Experimental results

- Ba0.875K0.125Fe2As2 (Fmmm, for Fe, 1.7 K): ordered moment (measured) 0.697 μB
- Ce3Te4 (I-43d, powder, for Ce, 1.5 K): ordered moment (measured) 0.66 μB